Laboratory data

When As2S3 (P21/c, from the optical gap) is measured, the pressure slope of the gap is -140 meV/GPa.